What is the band gap of Pb2Pd? It has none, as it is a metal.

Another example is P2Pd3S8, with a band gap of 2.12 eV.